Si4P4Ru is a semiconductor. Its band gap is 1.9 eV. CeRu2Si2 is a metallic conductor, and has no band gap.